Band gap
- LaTa₃O₉: 3.87 eV
- LaNi₂AsN: 0 eV
- BiLa: 0 eV
- NaLa(WO₄)₂: 4.07 eV